| Material | Band gap (eV) |
|---|---|
| ZrSSe | 1.46 |
| Cd4GeSe6 | 1.77 |
| dilanthanum triselenide (La2Se3) | 2.3 |
| In0.4Ga1.6HgSe4 | 1.99 |